Going from Li₂CuMo₂O₈ to copper(I) bromide (CuBr), the band gap rises from 1.54 eV to 2.99 eV.

For CuGaS1.5Se0.5, E_g = 2.29 eV.

K₂Cu₂ThS₄ is characterized by a band gap of about 2.17 eV.

CuBiSeCl₂'s band gap is 1.33 eV.

LiVCuO₄ is a semiconductor. Its band gap is approximately 2.15 eV.